Measurements on C14H24CoN2O15P4 (C2/c, 293 K) yield a unit cell of 9.67 Å³ per atom.